Eg(ZnCd₄Te₅) = 1.64 eV.

The conduction band of lithium indium ditelluride (LiInTe₂) lies around 1.5 eV above its valence band.

The accepted value for the gap of Hg₂TeBr₃ is about 2.03 eV.

How wide is the gap in CuTeBr? It's approximately 1.4 eV.

How wide is the gap in Cd0.245Hg0.755Te? It's 0.14 eV.

The conduction band of Ga2Se1.2Te1.8 lies about 1.3 eV above its valence band.

The gap of AgTlTe₂ (0.6 eV) is narrower than that of tellurium(VI) oxide (TeO₃) (3.25 eV).

Eg(lead monotelluride (PbTe)) = 0.31 eV.

Ga2Se0.6Te2.4 is a semiconductor whose gap is about 1.2 eV.